| Compound | E_g (eV) |
|---|---|
| Ga1.4In0.6O3 | 3.98 |
| Li0.5Ag0.5GaSe2 | 2.2 |